Laboratory data

compound, source, unit cell
"Ba(CuTe)2 (Pnma, powder)", measured, "a = 10.124 Å, b = 4.458 Å, c = 11.464 Å"
LiPH21S3N7 (P-1), measured, 9.97 Å³ per atom
"C7H5N2O (P-1, 294 K)", measured, 10.11 Å³ per atom
"C5H9Cl4Hg2NO2 (P1, 293 K)", measured, 13.73 Å³ per atom
"C7H10NO5 (P-1, 298 K)", measured, 9.09 Å³ per atom
InRe2C9O9 (P21/c), measured, 16.54 Å³ per atom
"Ba3Ir(CN)3 (P63/m, powder, 293 K)", measured, "a = 9.228 Å, c = 5.788 Å"
"PH3O4 (P21/c, 295 K)", measured, 9.01 Å³ per atom
"Ba3Ga3N5 (C2/c, 293 K)", measured, 17.38 Å³ per atom
FePt3Rh (Fm-3m), measured, a = 3.852 Å
NaHg2 (P6/mmm), measured, "a = 5.029 Å, c = 3.23 Å, 23.58 Å³ per atom"
BiTeI (P3m1), measured, "a = 4.336 Å, c = 6.84 Å"
"Li3V2P3O12 (P21/c, 290 K)", measured, 11.17 Å³ per atom
"Lu0.75Sc0.25MnSi (Pnma, 295 K)", measured, "a = 6.772 Å, b = 3.932 Å, c = 7.781 Å"
SrCaSn (Pnma), measured, "a = 8.421 Å, b = 5.168 Å, c = 9.685 Å"
NaSrAlF6 (Pna21), measured, "a = 18.303 Å, b = 5.312 Å, c = 9.42 Å, 12.72 Å³ per atom"
"NaO3 (Imm2, powder)", measured, a = 3.507 Å
"Co0.2Zn0.8Fe2O4 (Fd-3m, 295 K)", measured, a = 8.43 Å
"U2CrN3 (Immm, powder)", measured, b = 3.74 Å
Fe0.375Co0.625Ga3 (P42/mnm), measured, "a = 6.253 Å, c = 6.473 Å"
"C16H30Si2 (P-1, 178 K)", measured, "a = 6.363 Å, b = 8.963 Å, c = 9.157 Å"
Cs2S3 (Cmc21), measured, "a = 7.712 Å, b = 10.939 Å, c = 8.111 Å, 34.21 Å³ per atom"
LaNi3 (R-3m), measured, "a = 5.086 Å, c = 25.01 Å, 15.56 Å³ per atom"
CsLu2Cu3Se5 (Cmcm), measured, "a = 4.076 Å, b = 14.649 Å, c = 17.072 Å, 23.17 Å³ per atom"